| Compound | $E_g$ (eV) |
|---|---|
| TbCo9Si4 | 0 |
| Tb | 0 |
| TbCrO3 | 3.27 |
| Mo3Tc | 0 |
| GaTe | 1.66 |
| TaTe4 | 0 |
| LiGaTe2 | 2.31 |
| Nb3Te | 0 |
| Nb3Te4 | 0 |
| AuIn5Te8 | 0.77 |